compound	unit cell (experimental)
C6H8O3N2 (P21/c, 296 K)	9.9 Å³ per atom